Band gap
- BiOBr0.125I0.875: 1.75 eV
- La₃AsS₅Br₂: 2.83 eV
- BiTeBr: 0.62 eV
- BaBrF: 8.3 eV
- Cs₃Bi₂Br₉: 2.54 eV
- CsPbBr0.3Cl2.7: 2.86 eV